Values from experiment

| compound | value [muB per CoPd3], experimental |
|---|---|
| Co (Fm-3m): Total saturation moment at 0 K of the disordered fcc alloy with three quarters of the Co replaced by Pd, per four atoms (one Co and three Pd) | 3.4 |